Table 9. Bandgap of some solids
Material	E_g (eV)
YCoC	0
C22H14 (P-1)	1.78
La2C2I2	0
VC0.5	0
Cu(NCS)2	1.3
C5H6ClN3O2	2.87
Nb2AlC	0
CoC2(SN)2	3.2
C24H66N6O3Bi3I17	1.59
Zr3Al3C5	0